La2Te3 has a 1.4 eV band gap. LaZn11 has no band gap: it is a metal.